How wide is the energy gap in CsMgI₃? It's 4.8 eV. Another example is CuTeI, with an energy gap of around 1.4 eV. HgIBr has an energy gap of around 2.7 eV. Another example is Ce₃I(SiS₄)₂, with an energy gap of 2.92 eV.